Band gap
- Fe₂Ge₂La: 0 eV
- YCr₆Ge₆: 0 eV
- LiGe₂N₃: 4.16 eV
- Sr₂ZnGe₂OS₆: 3.3 eV
- Cr₃Ge: 0 eV
- Mn0.55Zn0.45GeN2: 2.6 eV
- rubidium germanium bromide: 2.74 eV
- YNiGe₃: 0 eV
- Tl₂CdGeSe₄: 1.71 eV
- KSmGeSe₄: 2.2 eV